## NiAsS (P213)
Experimental results
unit cell: a = 5.688 Å